SnS1.2Se0.8 is a semiconductor with a band gap of 1.71 eV.

ZrSnS3 (Eg = 1.16 eV) is a semiconductor.

What is the band gap of Pb3P2S8? It is about 2.4 eV.

NbS2Cl2 is a semiconductor with a band gap of 1.89 eV.